- TaSi2 (P6422, polycrystal): Solid-solubility limit of Co in hexagonal C40 TaSi2 at 1100 °C: the highest Co content found in the TaSi2 phase of multiphase Co-Ta-Si alloys, in % of all atoms (one Ta in 9 replaced would be 3.7 at.%): value (measured) 1.7 at.% Co